The accepted value for the band gap of In0.4Ga1.6HgSe4 is 1.99 eV. The valence and conduction bands of PbSe0.5Te0.5 are separated by 0.3 eV.